Some typical values of the band gap are 4.5 eV for BaZr0.8Sn0.2O3 and 1.88 eV for BaZnSnSe4.